| Crystal | Eg (eV) |
|---|---|
| CuAl0.5Ga0.5O2 | 2.84 |
| KMnCuTe₂ | 0.95 |
| Cu0.645Ga0.615Ge0.38S2 | 2.28 |
| Cu0.635Ga0.62Ge0.375S2 | 2.29 |
| Ba₂ZnCu₂(SeO)₂ | 2.22 |
| Ca₃Cu₂O₄Cl₂ | 1.4 |
| NdCuO₂ | 3.14 |
| Cu1.95Zn1.1Sn0.96Se4 | 1.01 |
| EuCu₅ | 0 |
| BaCu₂S₂ | 2.3 |